| Compound | Bandgap (eV) |
|---|---|
| Sr3GeOS4 | 4.1 |
| Sr18Ge9O5S31 | 3.61 |
| Li2GeO3 | 6.0 |
| Mo5Ge3 | 0 |
| ZnGa2GeN4 | 3.02 |
| Li4CdGe2S7 | 3.6 |